{"formula": "TaSi2 (P6222)", "source": "measured", "elastic constant C13 [GPa]": 90.1}
{"formula": "BaSO4 (Pnma)", "source": "measured", "elastic constant C13 [GPa]": 33.62}
{"formula": "CsNiCl3 (P63/mmc, 295 K)", "source": "measured", "elastic constant C13 [GPa]": 10}
{"formula": "TlInSe2 (I4/mcm)", "source": "measured", "elastic constant C13 [GPa]": 8.93}
{"formula": "Ti5Si3 (P63/mcm)", "source": "measured", "elastic constant C13 [GPa]": 53.4}
{"formula": "CeRu2Si2 (I4/mmm, tetragonal ThCr2Si2-type, 300 K)", "source": "measured", "elastic constant C13 [GPa]": 80.6}
{"formula": "Zr (P63/mmc)", "source": "measured", "elastic constant C13 [GPa]": 67}
{"formula": "SrMoO4 (I41/a)", "source": "measured", "elastic constant C13 [GPa]": 48}
{"formula": "Co2SiO4 (Pnma)", "source": "measured", "elastic constant C13 [GPa]": 101.6}
{"formula": "CdSe (P63mc, at room temperature, on a single crystal)", "source": "measured", "elastic constant C13 [GPa]": 39.3}